Consider LiBa₂GaS₄, which has a bandgap of around 3.54 eV.

The accepted value for the bandgap of LiLu(MoO₄)₂ is about 3.58 eV.